AuSn4 (Aea2, by solution calorimetry) | lab-measured | formation enthalpy -39.5 kJ/mol
RuTe2 (Pa-3, powder, 298.15 K) | lab-measured | formation enthalpy -121.1 kJ/mol
RhAl (Pm-3m, powder) | lab-measured | formation enthalpy -212.7 kJ/mol
CsClO4 (Pnma, at 298 K) | lab-measured | formation enthalpy -443 kJ/mol
CaSi2 (R-3m, give or take 0.017, at 298 K, from vapour pressures by Knudsen effusion) | lab-measured | formation enthalpy -113 kJ/mol
Fe2B (I4/mcm, at 298 K) | lab-measured | formation enthalpy -66.9 kJ/mol
MgSb2H24O18 (P3, powder, brandholzite (trigonal), 298.15 K) | lab-measured | formation enthalpy -5250 kJ/mol
TmPt3 (Pm-3m, powder) | lab-measured | formation enthalpy -364.4 kJ/mol
Ba3Si4 (P42/mnm, give or take 0.032, by Knudsen effusion) | lab-measured | formation enthalpy -355 kJ/mol
Mg2Ge (Fm-3m) | lab-measured | formation enthalpy -120 kJ/mol
TiCo2Si (Fm-3m, give or take 0.018, at 298 K, by direct synthesis calorimetry) | lab-measured | formation enthalpy -245 kJ/mol
GeBi2Te4 (R-3m, powder, 298 K) | lab-measured | formation enthalpy -149.8 kJ/mol
NaClO3 (P213, at 298 K, from a table of selected values) | lab-measured | formation enthalpy -366 kJ/mol
Sb2O3 (Pccn, 298 K) | lab-measured | formation enthalpy -708.7 kJ/mol
MgF2 (P42/mnm) | lab-measured | formation enthalpy -1124 kJ/mol
NdClO (P4/nmm, powder) | lab-measured | formation enthalpy -1000 kJ/mol